Energy gap
- praseodymium orthovanadate (PrVO4): 3.06 eV
- BaTa2V2O11: 2.36 eV
- Mg3(VO4)2: 3.85 eV
- lutetium orthovanadate (LuVO4): 3.8 eV
- Lu0.5Ho0.5VO4: 3.68 eV
- vanadium arsenide: 0 eV